SrFe4As12 has no band gap: it is a metal.

The accepted value for the band gap of RhAsSb is about 0.4 eV.

BaZn2As2 exhibits a band gap of approximately 0.23 eV.

With a band gap of approximately 0.35 eV, CoAs2 is a narrow-gap material.